KZrCuSe3
Bandgap: 0.9 eV

PbTe0.6Se0.35S0.05
Bandgap: 0.31 eV

Ba2GdInSe5
Bandgap: 2.24 eV

Se (hexagonal)
Bandgap: 1.8 eV

PdSe
Bandgap: 0.2 eV

AgCrSe2
Bandgap: 0.5 eV